AgScO2's gap is around 3.8 eV. How wide is the gap in AgNb0.35Ta0.65O3? It's around 3.0 eV.